Ba₂YInSe₅ is known to have a forbidden gap of 2.31 eV.

Ir₄Si₁₀Y₅ has a forbidden gap of 0 eV. It is a metal.

The forbidden gap of RhY₃ is 0 eV, as it is metallic.

Consider YP, which has a forbidden gap of 1.0 eV.

YMnO₃'s forbidden gap is 1.28 eV.

Y is a metal, with no forbidden gap.